Laboratory data

formula, source, unit cell
"Ni0.452Au0.548 (Fm-3m, nanostructure)", experimental, a = 3.88 Å
"H2C5I2BrN (P21/c, 299 K)", experimental, 18.93 Å³ per atom
"AgC6O2N3H8 (P21, 296 K)", experimental, 9.62 Å³ per atom
"K4ZnBi2 (C2221, 293 K)", experimental, "a = 6.176 Å, b = 10.596 Å, c = 17.466 Å, 40.82 Å³ per atom"
"C8H8Cl2O4S (P-1, 296 K)", experimental, 11.94 Å³ per atom
"CoN (F-43m, film, 100 nm)", experimental, a = 4.3 Å
RbZnBP2O8 (P-1), experimental, 13.59 Å³ per atom
"KAuF6 (R-3, 200 K)", experimental, a = 7.496 Å
"CrNiP (Pnma, powder, 298 K)", experimental, "a = 5.796 Å, b = 3.534 Å, c = 6.812 Å"
"CrPbO4 (P21/c, powder, 4.5 K)", experimental, b = 7.406 Å
"ThO2 (Fm-3m, 298 K)", experimental, a = 5.598 Å
Sr8Fe8O23 (I4/mmm), experimental, "a = 10.929 Å, c = 7.698 Å, 11.79 Å³ per atom"
"NH10ZnC3O3Cl3 (P21, 293 K)", experimental, 11.69 Å³ per atom
Zr2P2O9 (Cmce), experimental, "a = 6.624 Å, b = 8.637 Å, c = 11.872 Å, 13.06 Å³ per atom"
"Sc0.96V0.04N0.85O0.12 (Fm-3m, in the basal plane)", experimental, a = 4.48 Å
RbO3 (P21), experimental, "a = 4.363 Å, b = 5.953 Å, c = 5.487 Å"